The band gap is 0.5 eV for Ga0.75In0.25Sb, 1.95 eV for CdIn2Se2S2, 2.73 eV for InGaS3, 1.4 eV for ZnIn2Te4, 0 eV for CeInPt4, 1.5 eV for LiIn2CuSe4, 0 eV for TmIn3, 1.26 eV for CuInGeSe4, 0.5 eV for Eu3In2P4 and 1.08 eV for PbIn6Te10.